Measured properties

composition	unit cell (experimental)
C7H5ClO3 (P21/c, 120 K)	a = 23.37 Å, b = 3.71 Å, c = 16.57 Å
Ba0.85Ca0.15TiO3 (P4mm, 295 K)	a = 3.98 Å, c = 4.01 Å
PrMgGa (P-62m)	a = 7.48 Å, c = 4.53 Å, 24.4 Å³ per atom
Ba2MnZn2As2O2 (I4/mmm, powder, 295 K)	a = 4.24 Å, c = 19.51 Å
Nb0.3Ta0.7Se2 (P63/mmc)	a = 3.44 Å, c = 12.63 Å
Al8.45Cr3.51Fe1.04 (R3m)	a = 12.7 Å, c = 7.92 Å
C3H4ON6 (P21/c, 200 K)	10.1 Å³ per atom
Ca1.8Sr0.2RuO4 (Pbca, 300 K)	a = 5.33 Å, b = 5.32 Å, c = 12.45 Å
LiScF4 (I41/a, powder)	a = 4.98 Å, c = 10.07 Å
SrLi2Nb2O7 (I4/mmm)	a = 3.96 Å, c = 18.01 Å, 11.8 Å³ per atom
Ni0.5Fe0.5 (Fm-3m, fcc solid solution)	a = 3.59 Å
Co2P2O7 (P21/c)	a = 4.49 Å, b = 9.92 Å, c = 5.34 Å
Mg0.9Ni0.1O (Fm-3m, rock salt solid solution)	a = 4.21 Å
NaC6O3NH6S (P21/c, 298 K)	11.0 Å³ per atom
C7H5Br (P21/c, 293 K)	11.8 Å³ per atom
C13H17N2 (P-1, 173 K)	8.3 Å³ per atom
Zn0.97Li0.03O (P63mc, doped, wurtzite)	a = 3.25 Å, c = 5.21 Å
Sr0.99La0.01TiO3 (Pm-3m, 297 K)	a = 3.91 Å
UNiGa (P-62m)	c = 4.02 Å
KNaTe (Pnma, powder)	b = 5.13 Å
Li2MnS2O8 (P21/c, 298 K)	12.1 Å³ per atom
PH8CNO4 (P21/c, 173 K)	8.6 Å³ per atom
YCrO3 (Pnma, powder, 290 K)	a = 5.52 Å, b = 7.53 Å, c = 5.24 Å
MnCN10H6 (P21/c, 298 K)	11.4 Å³ per atom